- NaMgF3 (Pnma, powder, 298 K): formation enthalpy (lab-measured) -1700 kJ/mol
- Nb6.5Ni6.5 (R-3m): formation enthalpy (lab-measured) -294 kJ/mol
- Rb4CdCl6 (R-3c, by solution calorimetry): formation enthalpy (lab-measured) -2180 kJ/mol
- AlRu (Pm-3m, give or take 0.017, by direct synthesis calorimetry): formation enthalpy (lab-measured) -124 kJ/mol